For Cs2KBiCl6, the band gap is approximately 3.35 eV. KTa0.5Nb0.5O3 is characterized by a band gap of 3.6 eV.